It takes 4.0 eV to lift an electron across the forbidden gap of Sr2WO5. SrPtAs is a metal, with no forbidden gap. KSrPS4's forbidden gap is 3.92 eV. Sr(ZnGe)2 is a metallic conductor, and has no forbidden gap.